Going from Pu3S4 to ZnAl2S4, the band gap rises from 0.5 eV to 3.42 eV. ZnYb2S4 is known to have a band gap of around 2.5 eV. $E_g$(Pb3.0SBr1.2I2.8) = 2.26 eV.